Table 5. Band gap of some solids
Material	E_g (eV)
Cs2LiVO4	3.7
VAs	0